Reported measurements

[measured] CdRe2H8C2S2N4O8 (P21/c, 292 K): unit cell = 13.05 Å³ per atom
[measured] V2Ga5 (P4/mbm, 150 K): unit cell = a = 8.982 Å, c = 2.7 Å